The valence and conduction bands of ZnAl₂Se₄ are separated by about 3.5 eV.

NiAl₃ has a bandgap of 0 eV. It is a metal.

Consider Al₂S₃, which has a bandgap of 4.1 eV.

For Al, the bandgap is zero.

PrTi₂Al₂₀ has a bandgap of 0 eV. It is a metal.

What is the bandgap of MnAlGe? It has none, as it is a metal.